Lanthanum dititanate is a wide-gap material whose band gap is 3.8 eV. Ti0.995V0.005O2 is known to have a band gap of 3.21 eV.